Q: What unit cell has been measured for TbCo2Ge2 (I4/mmm)?
A: a = 3.979 Å, c = 10.105 Å, 16.00 Å³ per atom.

Q: What unit cell has been measured for Ni0.31Au0.69 (Fm-3m, nanostructure)?
A: a = 3.92 Å.

Q: What unit cell has been measured for Ge0.896Si0.104O2 (P3221, 295 K)?
A: a = 4.975 Å, c = 5.606 Å.

Task: give the experimental result for Cs2PbN2Cl2O6 (I41/amd, 298 K).
Answer: unit cell a = 5.691 Å, c = 32.946 Å, 20.52 Å³ per atom

Task: give the experimental result for Rb2CoBr4 (Pnma, 293 K).
Answer: unit cell a = 9.732 Å, b = 7.654 Å, c = 13.328 Å, 35.46 Å³ per atom

Task: give the experimental result for Ta3Bi7O18 (C2/m, 293 K).
Answer: unit cell 14.47 Å³ per atom

Q: What unit cell has been measured for RbW3O9 (P63/mcm)?
A: a = 7.394 Å, c = 7.576 Å, 13.80 Å³ per atom.

Q: What unit cell has been measured for C8H12Br2O (P-1, 293 K)?
A: 10.12 Å³ per atom.